Laboratory data

As measured, Hg3Se2Br2 (C2/m) is found to have a unit cell of a = 17.529 Å, b = 9.408 Å, c = 9.775 Å.
As measured, C8H9ClOS (P-1, 293 K) is found to have a unit cell of 10.40 Å³ per atom.
Sr2ZnWO6 (P21/c) was studied experimentally, and its unit cell equals 12.52 Å³ per atom.
As measured, Cu0.9Ni0.1Rh2S4 (Fd-3m, cubic spinel) is found to have a unit cell of a = 9.79 Å.